Values from experiment

- Ce2O3 (P-3m1, powder, 298.15 K): formation enthalpy (measured) -1812 kJ/mol
- Y2Ti2O7 (Fd-3m, powder, 298.15 K): formation enthalpy (measured) -3870 kJ/mol
- RbN3 (I4/mcm, 298 K): formation enthalpy (measured) -0.4184 kJ/mol
- Cu2SnS3 (Cc, from its formation enthalpy from sulphides): formation enthalpy (measured) -264 kJ/mol
- LiH2N (I-4, powder, 298.15 K): formation enthalpy (measured) -179.5 kJ/mol
- Hg4Pt (Im-3m): formation enthalpy (measured) -82 kJ/mol
- MoO3 (Pnma, powder): formation enthalpy (measured) -744.5 kJ/mol
- Be2C (Fm-3m, at 298 K, by solution calorimetry): formation enthalpy (measured) -117 kJ/mol